By experiment, one obtains for LiVCuO4 (Imma, 1.6 K) a unit cell of a = 5.648 Å, b = 5.786 Å, c = 8.694 Å.

By experiment, one obtains for LiNiPO4 (Pnma, powder) a unit cell of a = 10.036 Å, b = 5.856 Å, c = 4.676 Å.

Measurements on Na2H14C4S4O9 (Pc, 150 K) yield a unit cell of 10.60 Å³ per atom.

By experiment, one obtains for DyFe2.1Al0.9 (P63/mmc) a unit cell of a = 5.204 Å, c = 16.652 Å.

Measurements on ThP (Fm-3m) yield a unit cell of a = 5.832 Å, 24.80 Å³ per atom.

By experiment, one obtains for LiPt2 (Fd-3m) a unit cell of a = 7.6 Å, 18.29 Å³ per atom.

By experiment, one obtains for C9H4BrN3S2 (P21/c, 293 K) a unit cell of a = 4.647 Å, b = 20.92 Å, c = 10.636 Å.

By experiment, one obtains for EuC2(SN)2 (C2/c) a unit cell of a = 9.793 Å, b = 6.608 Å, c = 8.157 Å.

Measurements on LaHSe (P63/mmc) yield a unit cell of a = 4.115 Å.

By experiment, one obtains for Gd3Sb5O12 (I-43m) a unit cell of a = 10.856 Å, 15.99 Å³ per atom.

Measurements on Pt0.15Pd0.85 (Fm-3m, nanostructure) yield a unit cell of a = 3.895 Å.

Measurements on LiCrTe2 (P-3m1, powder, 300 K) yield a unit cell of a = 3.949 Å, c = 6.676 Å.

Measurements on K2TeBr5.4I0.6 (P21/c) yield a unit cell of a = 7.55 Å, b = 7.62 Å, c = 13.11 Å.

Measurements on Mn3IrSi (P213, powder) yield a unit cell of a = 6.497 Å.

By experiment, one obtains for Na10Co4O9 (P-1) a unit cell of 14.10 Å³ per atom.

Measurements on VCuHPbO5 (Pnma) yield a unit cell of a = 7.667 Å, b = 6.053 Å, c = 9.316 Å, 12.01 Å³ per atom.